How wide is the band gap in Cu2Sn3S7? It's approximately 0.93 eV.

With a band gap of approximately 1.22 eV, CuIn2Se3.5 is a semiconductor.

For Cu2Sb, the band gap is zero.

UCu5 has a band gap of 0 eV. It is a metal.

The band gap of Cu1.95Zn1.1Sn0.96Se4 (1.01 eV) is narrower than that of Cu6Ge6O18 (3.47 eV).